Experimental results

Researchers measured V1.066Fe0.934 (Pm-3m, for Fe, 77 K) and found that its ordered moment is 0.7 μB.
When YMn6Sn6 (P6/mmm, powder, for Mn, 2 K) is measured, the ordered moment is 2.15 μB.
When BaMnGe (P4/nmm, powder, for Mn) is measured, the ordered moment is 3.7 μB.
When MnN (I4/mmm, powder, theta-MnN, tetragonally distorted NaCl type, for Mn, 300 K) is measured, the ordered moment is 3.3 μB.
Researchers measured Fe0.95Co0.05Pt (P4/mmm, 22 nm, L1_0 ordered, for Co, 300 K) and found that its ordered moment is 1.45 μB.
Researchers measured CuO (C2/c, roughly, at a low temperature, for Cu) and found that its ordered moment is 0.68 μB.
Researchers measured YMn6Sn6 (P6/mmm, for Mn, 2 K) and found that its ordered moment is 2.25 μB.
Researchers measured Ni3Fe (Pm-3m, for Ni) and found that its ordered moment is 0.62 μB.
When Mn2RhSn (I-4m2, powder, inverse tetragonal Heusler, for Mn, 1.8 K) is measured, the ordered moment is 3.59 μB.
Researchers measured Fe2.64GeTe2 (P63/mmc, hexagonal layered van der Waals, for Fe, 2 K) and found that its ordered moment is 1.03 μB.
When Ca2MnReO6 (P21/c, powder, monoclinic double perovskite, for Mn, 2 K) is measured, the ordered moment is 4.35 μB.
When FeAsO4 (P21/c, powder, for Fe, 4.2 K) is measured, the ordered moment is 4.01 μB.